Rhodium diphosphide (RhP₂) possesses a forbidden gap of 1.0 eV. Rh₁₇S₁₅ is a metal, with no forbidden gap. Ge₁₀Rh₄Y₅ is metallic, so its forbidden gap is 0 eV. TiRh₃ is metallic, so its forbidden gap is 0 eV. For Ca₃Ge₁₃Rh₄, the forbidden gap is zero. ZrRhSi is a metal (Eg = 0 eV). The forbidden gap of RhBe₂ is 0 eV, as it is metallic. With a forbidden gap of 2.2 eV, zinc rhodate is a semiconductor. RhTh has a forbidden gap of 0 eV. It is a metal. RhSn₂ is a metal, with no forbidden gap.